Table 2. Bandgap of some solids
Material	Eg (eV)
scandium vanadate	3.49
vanadium monoboride (VB)	0